CaLa2Ti3O10 has a 3.4 eV gap. PbHg3Ti4O12 (E_g = 2.12 eV) is a semiconductor. LiCu3TiS4 has a gap of 2.23 eV. OsTi has no gap: it is a metal.